The accepted value for the band gap of Ag6PS5Br is 1.95 eV. Cs2TeBr6 ($E_g$ = 2.2 eV) is a semiconductor. Another example is RbPb2Cl2Br3, with a band gap of about 3.62 eV. Consider Hg2TeBr3, which has a band gap of about 2.03 eV. $E_g$(Cs3Bi1.34Sb0.66Br9) = 2.49 eV. Another example is Cs2AgTlBr6, with a band gap of about 0.95 eV.